| Crystal | E_g (eV) |
|---|---|
| Co2FeGa | 0 |
| Zn0.12Mn0.88Ga2Se4 | 2.65 |
| Tl2InGaTe4 | 0.88 |
| CuAl0.5Ga0.5O2 | 2.84 |
| Li5GaSe4 | 3.2 |
| GaN | 3.4 |